Band gap
- PrTi2Al20: 0 eV
- PrZnAsO: 1.9 eV